La2(WO4)3 (C2/c, polycrystal, 93% dense) by measurement -> unit cell a = 7.876 Å, b = 11.836 Å, c = 11.654 Å
NiS1.48Se0.52 (Pa-3, 298 K) by measurement -> unit cell a = 5.758 Å